Energy gap
- LaNbO4: 4.35 eV
- SrNb2V2O11: 2.01 eV